Consider Si2Al4O4N4, which has a forbidden gap of about 5.0 eV. How wide is the forbidden gap in CaAlSiN3? It's 4.91 eV.